Another example is BaGeOS2, with a band gap of 4.43 eV. Another example is TlInGe2Se6, with a band gap of 2.38 eV. The accepted value for the band gap of Pb2GeS4 is around 2.29 eV. Si0.068Ge0.916Sn0.016 exhibits a band gap of 0.71 eV. For GeV4S8 (F-43m), the band gap is 0.3 eV. For Tl2HgGeSe4, the band gap is around 1.28 eV. V3Ge is a metal, with no band gap. Another example is ZnGeGaN3, with a band gap of around 3.03 eV. The band gap in Sr3GeOSe4 amounts to approximately 3.52 eV. What is the band gap of BaGe3? It has none, as it is a metal.